Band gap
- Cd0.245Hg0.755Te: 0.14 eV
- Cu0.55Ag0.4InTe2: 0.89 eV
- gallium telluride: 1.66 eV
- Bi2Te1.5S1.5: 0.2 eV
- potassium hexaiodotellurate(IV): 1.38 eV
- SnSe0.8Te0.2: 0.6 eV
- ZrGeTe: 0 eV
- GaSe0.32Te0.68: 1.77 eV
- NdCuTeO: 2.26 eV
- K6CdTe4: 2.51 eV